CaFe2As2 (Fmmm, orthorhombic to collapsed tetragonal): onset of nonmagnetic collapsed tetragonal phase | measured | value 0.35 GPa
AlNi (Pm-3m, powder): Zero-pressure bulk modulus B0 = -V dP/dV of B2 NiAl, from the equation of state fitted to the cell volume measured under pressure up to 25 GPa (positive: the cell shrinks as pressure rises; B0' = 4.0; uncertainty 3 GPa) | measured | value 156 GPa